When EuIn2P2 (P63/mmc, by magnetic susceptibility, on a single crystal) is measured, the Curie temperature is 24 K. When CaCu3Ge4O12 (Im-3, give or take 0.6, by Kouvel–Fisher analysis of magnetisation, on a polycrystal) is measured, the Curie temperature is 11.9 K. Researchers measured HoCo3B2 (P6/mmm, of the Ho moments, by magnetic measurements, for Ho) and found that its Curie temperature is 11.8 K. When GdInRh (P-62m, with a change to antiferromagnetic order below 16 K, by magnetometry, on a polycrystal) is measured, the Curie temperature is 34 K. When UMn2Si2 (I4/mmm, of the Mn moments, for Mn) is measured, the Curie temperature is 377 K. When UAsSe (P4/nmm, roughly) is measured, the Curie temperature is 110 K. When FePd3 (Pm-3m) is measured, the Curie temperature is 545 K. Researchers measured VPt3 (Pm-3m, roughly, by remanent magnetisation measurements) and found that its Curie temperature is 240 K. Researchers measured Fe3RhN (Pm-3m) and found that its Curie temperature is 505 K. When BaIrO3 (C2/m, for the onset of weak ferromagnetism, from magnetisation and resistivity, on a single crystal) is measured, the Curie temperature is 175 K. When HoCoGe (Pnma, of the Ho moments, by magnetisation measurements, on a polycrystal, for Ho) is measured, the Curie temperature is 7.6 K. When HoN (Fm-3m, roughly, by neutron diffraction) is measured, the Curie temperature is 18 K.